Zn3(PS4)2 has a 3.3 eV band gap.

What is the band gap of cadmium tetraphosphide? It is about 1.0 eV.

Trinickel bis(orthophosphate) (Ni3(PO4)2) is a wide-gap material. Its band gap is approximately 4.74 eV.

What is the band gap of V3PN? It has none, as it is a metal.